Reported measurements

UVC2 (Pnma) by measurement -> unit cell a = 5.523 Å, b = 3.25 Å, c = 10.714 Å
Li7N2I (F-43m, powder) by measurement -> unit cell a = 10.385 Å
Mg0.75Al0.25B2 (P6/mmm) by measurement -> unit cell a = 3.065 Å, c = 3.434 Å
RbCl (Fm-3m) by measurement -> unit cell a = 6.581 Å, 35.63 Å³ per atom
Co1.3MnGa1.7 (Fm-3m) by measurement -> unit cell a = 5.831 Å
Fe10Ni3Pt7 (P4/mmm) by measurement -> unit cell c = 3.675 Å
BaMg4Si3 (P4/mmm) by measurement -> unit cell a = 4.612 Å
KCeSe2 (R-3m, 300 K) by measurement -> unit cell a = 4.368 Å
Sc0.9Hf0.1Al3 (Pm-3m) by measurement -> unit cell a = 4.095 Å
RbBa2Ni2F9 (R-3m, 293 K) by measurement -> unit cell a = 5.801 Å, c = 20.994 Å
TlCdF3 (Pm-3m) by measurement -> unit cell a = 4.395 Å
Y6Co2.02Al0.98 (Immm) by measurement -> unit cell a = 9.441 Å, b = 9.524 Å, c = 9.99 Å
K2PdBr4 (P4/mmm) by measurement -> unit cell a = 7.409 Å, c = 4.309 Å, 33.79 Å³ per atom
K0.5Bi0.5TiO3 (P4mm) by measurement -> unit cell a = 3.913 Å, c = 3.99 Å
YAl3(BO3)4 (R32, powder, huntite-type trigonal, hexagonal setting, 300 K) by measurement -> unit cell a = 9.285 Å, c = 7.23 Å
Nb12WO33 (C2) by measurement -> unit cell a = 22.3 Å, b = 3.828 Å, c = 17.749 Å
TbGa2 (P6/mmm) by measurement -> unit cell a = 4.18 Å, c = 4.015 Å, 20.25 Å³ per atom
Cs3Sb (Fm-3m) by measurement -> unit cell a = 9.15 Å
CaMn3O6 (P21/c) by measurement -> unit cell 10.85 Å³ per atom
C6H5O3N (P21/c) by measurement -> unit cell 10.20 Å³ per atom
Fe3S (I-4, powder) by measurement -> unit cell a = 9.144 Å, c = 4.509 Å
H4C5N4O2 (P-1, 100 K) by measurement -> unit cell 9.55 Å³ per atom
KUF6 (C2/m, 100 K) by measurement -> unit cell b = 8.034 Å
CuS (P63/mmc, 295 K) by measurement -> unit cell a = 3.792 Å, c = 16.342 Å, 16.96 Å³ per atom
Rb2Cd2S3O12 (P213, 293 K) by measurement -> unit cell a = 10.391 Å, 14.76 Å³ per atom
SrPtPb (Pnma, 295 K) by measurement -> unit cell c = 8.252 Å
HgBr (I4/mmm) by measurement -> unit cell a = 4.66 Å
Zn0.05Cd0.95S (P63mc) by measurement -> unit cell a = 4.127 Å, c = 6.69 Å
NaLiGe4O9 (Pca21) by measurement -> unit cell a = 15.9 Å, b = 4.683 Å, c = 9.322 Å, 11.57 Å³ per atom
Eu2PI (R-3m) by measurement -> unit cell a = 4.445 Å, c = 23.126 Å
BeBr2 (Ibam) by measurement -> unit cell a = 5.569 Å, b = 10.405 Å, c = 5.543 Å, 26.77 Å³ per atom
Zr6Al2Fe (P-62m) by measurement -> unit cell a = 7.921 Å, c = 3.36 Å, 20.29 Å³ per atom